The bandgap is 0 eV for La₃Sn₅, 2.01 eV for K₂HgSnSe₄, 2.18 eV for Li₂BaSnSe₄, 1.8 eV for Cu₂BaSnSeS₃, 3.54 eV for lithium orthothiostannate, 1.68 eV for Tl₂Sn(AsS₃)₂, 2.59 eV for Li₄CdSn₂S₇, 1.71 eV for Cs₂Sn₂IBr₅, 0 eV for PtSn₄ and 0.24 eV for Pb0.97Sn0.03Se.